Take the band gap of TaCuS3 to be 1.24 eV.

How wide is the band gap in CuLaPbS3? It's 1.5 eV.